Reported measurements

According to lab measurements, ThC0.97 (Fm-3m) has a melting point of 2770 K.